Experimental results

Experiments find that Ni3.04Al0.88Ta0.08 (Pm-3m, 5 K) has an elastic constant C44 of 130 GPa.
Experiments find that Y (P63/mmc) has an elastic constant C44 of 24 GPa.
Experiment gives Fe85.38Ga14.6B0.02 (Im-3m) an elastic constant C44 of 124.1 GPa.
Experiments find that TePb (Fm-3m, 300 K) has an elastic constant C44 of 13.22 GPa.
Experiments find that CaO (Fm-3m, 298 K) has an elastic constant C44 of 80.6 GPa.
Experiments find that Al1.08Pt2.92 (Pm-3m, 300 K) has an elastic constant C44 of 117 GPa.
Experiment gives AlPO4 (P3121) an elastic constant C44 of 43.1 GPa.
Experiments find that Cu2O (Pn-3m, 4 K) has an elastic constant C44 of 10.9 GPa.
Experiment gives Fe0.667Ni0.333 (Fm-3m) an elastic constant C44 of 105.9 GPa.
Experiments find that MoPbO4 (I41/a) has an elastic constant C44 of 26.4 GPa.
Experiment gives Ni (Fm-3m) an elastic constant C44 of 124 GPa.
Experiment gives RbMnF3 (Pm-3m, 300 K) an elastic constant C44 of 31.93 GPa.
Experiments find that La1.86Sr0.14CuO4 (I4/mmm, tetragonal) has an elastic constant C44 of 67.7 GPa.
Experiments find that CrB2 (P6/mmm, 300 K) has an elastic constant C44 of 143.1 GPa.
Experiments find that Bi2Te3 (R-3m, 300 K) has an elastic constant C44 of 27.38 GPa.
Experiment gives Se (P3121) an elastic constant C44 of 18.3 GPa.
Experiments find that LiNiPO4 (Pnma, 295 K) has an elastic constant C44 of 58.9 GPa.
Experiments find that AlHO2 (Pmn21) has an elastic constant C44 of 166.4 GPa.
Experiment gives AlNi3 (Pm-3m) an elastic constant C44 of 125 GPa.
Experiment gives MnSi (P213, 6.5 K) an elastic constant C44 of 126.2 GPa.
Experiments find that FeS2 (Pa-3, 300 K) has an elastic constant C44 of 109.4 GPa.
Experiment gives WSi2 (I4/mmm) an elastic constant C44 of 211.6 GPa.
Experiments find that Ni (Fm-3m, 4 K) has an elastic constant C44 of 130.9 GPa.
Experiment gives CaMg(CO3)2 (R-3) an elastic constant C44 of 39.8 GPa.
Experiments find that TeO2 (P41212, 0 K) has an elastic constant C44 of 26.9 GPa.
Experiments find that CdTe (F-43m, 300 K) has an elastic constant C44 of 20.18 GPa.
Experiment gives EuTiO3 (Pm-3m, cubic perovskite, 288 K) an elastic constant C44 of 116.3 GPa.
Experiment gives KF (Fm-3m, 300 K) an elastic constant C44 of 12.32 GPa.
Experiment gives LuNi2B2C (I4/mmm, 77 K) an elastic constant C44 of 59.7 GPa.
Experiments find that Mn2SiO4 (Pnma) has an elastic constant C44 of 55.6 GPa.
Experiments find that SiO2 (P41212) has an elastic constant C44 of 67.2 GPa.
Experiments find that Cr (Im-3m, 300 K) has an elastic constant C44 of 100.8 GPa.